Reported measurements

By experiment, one obtains for La2MgSnO6 (P21/c, powder) a static permittivity of 20.
By experiment, one obtains for LaTaN2O (C2/m) a static permittivity of 200.
By experiment, one obtains for KZnF3 (Pm-3m) a static permittivity of 8.6.
By experiment, one obtains for Li2ZrO3 (C2/c, powder) a static permittivity of 14.
By experiment, one obtains for NdAlO3 (R-3c, powder) a static permittivity of 22.
By experiment, one obtains for NaZrTiBiO6 (R3c, 295 K) a static permittivity of 274.
Measurements on K2PtBr4 (P4/mmm, along c) yield a static permittivity of 4.2.
By experiment, one obtains for Mn2ScTaO6 (R3, powder) a static permittivity of 22.
By experiment, one obtains for Si2N2O (Cmc21) a static permittivity of 6.2.
By experiment, one obtains for CoO (Fm-3m, 295 K) a static permittivity of 14.
By experiment, one obtains for MnO (Fm-3m, at room temperature) a static permittivity of 18.
Measurements on CuCl (F-43m, 300 K) yield a static permittivity of 7.9.